Another example is Ba3Fe2O5Cu2S2, with a band gap of approximately 1.03 eV.

Lithium iron(III) pyrophosphate is a semiconductor whose band gap is around 2.58 eV.